| Crystal | $E_g$ (eV) |
|---|---|
| Hg3AsS4Br | 2.43 |
| Hg3Te2Cl2 | 2.63 |
| HgTlS2 | 1.28 |
| HgO | 2.2 |
| K2Hg6S7 | 1.51 |
| CsHgBr3 | 3.0 |